Experimental results

CePtPb (P-62m) | experimental | unit cell a = 7.74 Å, c = 4.13 Å
Si2H2O3 (R-3) | experimental | unit cell a = 9.131 Å, c = 15.357 Å